Another example is lithium oxide (Li2O), with a band gap of 8.0 eV. Sr2Sb2Se3O2 has a 1.72 eV band gap.